Band gap
- silver gallium germanium sulfide: 2.8 eV
- Ag8GeS6: 1.39 eV
- EuAgSeF: 2.11 eV
- Ag2S (monoclinic): 1.0 eV
- Eu3Ag2Ge2Se8: 2.0 eV
- AgIn5Te8 (alloy): 0.99 eV
- cesium silver antimony bromide (Cs2AgSbBr6): 1.64 eV
- AgSb0.3Bi2.7S5: 0.6 eV
- silver indium telluride: 0.96 eV
- disilver fluoride (Ag2F): 0 eV